For YS, the band gap is zero. ThS is a metal, with no band gap. Co3Sn2S2 has a band gap of 0 eV. It is a metal. Take the band gap of Bi2Te1.584S1.416 to be about 0.2 eV.